Bandgap
- TaIrGe: 1.64 eV
- ZrGe: 0 eV
- Zn2GeO4: 4.68 eV
- La4Ge3S6O6: 3.67 eV
- SrPt4Ge12: 0 eV
- CsSmGeSe4: 2.2 eV